The accepted value for the bandgap of La2SnSe5 is approximately 1.65 eV. Ge2SeS and K2Mg0.5Zn2.5Se4 have bandgaps of 1.28 and 3.06 eV, respectively. $E_g$(LiH3(SeO3)2) = 4.9 eV.